The band gap is 4.96 eV for Ca2Si5N8, 0 eV for V3PN, 1.5 eV for CuTaN2, 2.5 eV for MnGeN2, 1.59 eV for C24H66N6O3Bi3I17, 1.3 eV for CuNbN2, 0 eV for LaPtBN, 5.05 eV for Si3N4, 4.15 eV for Li3GaN2 and 2.7 eV for CuNi(CN)4.